Band gap
- manganese selenophosphate: 2.27 eV
- Cu2BaSnSe2S2: 1.63 eV